Some typical values of the band gap are 3.6 eV for KTiNbO₅ and 1.6 eV for vanadyl molybdate.